Table 4. Band-gap energy of some solids
Material	Eg (eV)
ThB	0
B2Ru3Th	0
MnB2	0
BS	3.1